The forbidden gap is 0 eV for FeNi₂Se₄, 2.2 eV for ferric oxide (Fe₂O₃), 2.5 eV for Fe₁₀Ti₁₀O₃₅ and 0.55 eV for PbFe₂Te₄.